Energy gap
- Nb2SnO6: 2.3 eV
- LiLaMgWO6: 3.7 eV
- NdVO4 (zircon): 3.72 eV
- BaO3Os: 0 eV
- lithium orthotantalate (Li3TaO4): 4.65 eV
- magnesium metaniobate: 4.2 eV
- BaTa2V2O11: 2.36 eV
- PrO2: 2.0 eV
- ScCuCa0.03O2: 3.9 eV
- lithium tungsten oxide (Li2WO4): 4.1 eV